Task: give the experimental result for TiCu4 (I4/m, nanostructure).
Answer: unit cell a = 5.86 Å, c = 3.65 Å

Task: give the experimental result for Ru (P63/mmc, powder).
Answer: unit cell a = 2.704 Å, c = 4.278 Å

Q: What unit cell has been measured for CsInP2O7 (P21/c, 293 K)?
A: 15.17 Å³ per atom.

Q: What unit cell has been measured for KV3Cu5O13 (P-1)?
A: 12.09 Å³ per atom.